Table 7. Forbidden gap of some solids
Material	$E_g$ (eV)
BiI0.3Br0.7	0.2
niobium(V) bromide (NbBr5)	2.0